Pb0.83Sn0.17Se has a 0.11 eV band gap. LaFS0.51Se0.49 (E_g = 2.35 eV) is a semiconductor. FeNi2Se4 is metallic, so its band gap is 0 eV. The valence and conduction bands of In0.4Ga1.6HgSe4 are separated by 1.99 eV.